Eg(GaP0.5As0.5) = 2.03 eV.

Pb₁₉As₂₆S₅₈ is a semiconductor. Its gap is about 1.59 eV.

SrCu₂As₂ has no gap: it is a metal.

Li0.2Na0.8AsSe2 is a semiconductor with a gap of approximately 1.57 eV.

CoAs₂ is known to have a gap of 0.35 eV.

IrAs₂ (Eg = 1.0 eV) is a semiconductor.

The conduction band of InAs lies around 0.36 eV above its valence band.

SrRu₂As₂ is metallic, so its gap is 0 eV.

The conduction band of BAs lies approximately 1.82 eV above its valence band.

The valence and conduction bands of Ar are separated by about 14.2 eV.